Some typical values of the band gap are 0 eV for SrPt2As2, 0 eV for UAsS, 3.29 eV for KTiAsO5 and 0 eV for UAs2.